Laboratory data

compound	elastic constant C12 (lab-measured) [GPa]
Ge (Fd-3m, 300 K)	48.3
LiAl(SiO3)2 (C2/c)	94.3
ZnFe2O4 (Fd-3m)	148.4
CaWO4 (I41/a, 300 K)	63.5